Take the band gap of CaSnN2 to be 2.3 eV.

Rb2SnCl6 possesses a band gap of approximately 4.42 eV.

Cs2CdSn3Se8 is a semiconductor whose band gap is 2.16 eV.

Li2SnS3's band gap is about 2.38 eV.